Values from experiment

## AgInS2 (I-42d, 4e+15 carriers per cm³, Hall, 295 K)
Measured results
electron mobility: 64 cm²/(V s)

## CsPbBr3 (Pnma, drift, 295 K)
Measured results
electron mobility: 63 cm²/(V s)

## Cd0.992Hg3.008Te4 (F-43m, 1.9e+16 carriers per cm³, Hall, 296 K)
Measured results
electron mobility: 7700 cm²/(V s)

## Pb0.8Sn0.2Se (Fm-3m, 1e+19 carriers per cm³, Hall, 295 K)
Measured results
electron mobility: 720 cm²/(V s)